The forbidden gap is 3.5 eV in LiTa₃(Bi₂O₇)₂, against 1.99 eV in CsTaGeS₅. Ta₃Si is metallic, so its forbidden gap is 0 eV. Take the forbidden gap of LiNb0.3Ta0.7O3 to be approximately 4.09 eV. For PRhTa, the forbidden gap is zero. With a forbidden gap of about 5.1 eV, YTaO₄ is an insulator. TaB₂ is a metallic conductor, and has no forbidden gap. With a forbidden gap of about 3.55 eV, TaAgSe₂O₇ is a wide-gap material. What is the forbidden gap of TaON (P21/c)? It is around 2.4 eV. FeTa₃S₆ is metallic, so its forbidden gap is 0 eV.